Zn0.51Ga0.49N0.49O0.51 is a semiconductor with an energy gap of approximately 2.65 eV.

Going from CoTiO₃ to BiOIO₃, the energy gap rises from 2.25 eV to 3.2 eV.

Ba₂ZrTiO₆ is characterized by an energy gap of 3.3 eV.